RhSe3 (Eg = 0.7 eV) is a semiconductor. Take the forbidden gap of Ba2CoO2Ag2Se2 to be around 1.49 eV. Eg(BaIn2Se4) = 2.62 eV. HfS1.66Se0.34's forbidden gap is 1.73 eV. Take the forbidden gap of Ga2SeTe2 to be around 1.27 eV. The accepted value for the forbidden gap of CuGaSSe is 2.08 eV. Ba3SnSb2Se8's forbidden gap is about 0.97 eV. Cu1.1Al0.9Se1.9 is a semiconductor with a forbidden gap of around 2.61 eV. AgFeSe2 is characterized by a forbidden gap of 0.23 eV. BaSe3 is a semiconductor whose forbidden gap is 1.6 eV.